Ni₃Al
Band gap: 0 eV

LiNiO₂
Band gap: 0.4 eV